The valence and conduction bands of Ba2Mn2Sb2O are separated by 0.59 eV. The band gap in manganese(II) oxide amounts to approximately 3.6 eV. How wide is the band gap in manganese gallium selenide (MnGa2Se4)? It's approximately 2.5 eV. IrMn3 is a metallic conductor, and has no band gap.